Measurements on MgH2SO5 (C2/c, along b, 293 K) yield a linear thermal expansion coefficient of -44 10⁻⁶/K.
Measurements on Ho (P63/mmc, along c, 295 K) yield a linear thermal expansion coefficient of 20 10⁻⁶/K.
Measurements on MgSO4 (Pnma, powder, along c, 300 K) yield a linear thermal expansion coefficient of 12 10⁻⁶/K.
By experiment, one obtains for Fe2N0.636C0.204 (P-31m, 295 to 573 K) a linear thermal expansion coefficient of 14 10⁻⁶/K.
By experiment, one obtains for TiZrF6.5 (Pm-3m, powder, F-excess cubic ReO3-type, cation-disordered, 300 to 623 K) a linear thermal expansion coefficient of 0.22 10⁻⁶/K.
Measurements on Sn (I41/amd, 293 K) yield a linear thermal expansion coefficient of 20 10⁻⁶/K.
Measurements on LiGaS2 (Pna21, powder, along b, 303 to 723 K) yield a linear thermal expansion coefficient of 19 10⁻⁶/K.
Measurements on ScF3 (Pm-3m, powder, cubic, 325 to 675 K) yield a linear thermal expansion coefficient of -3.9 10⁻⁶/K.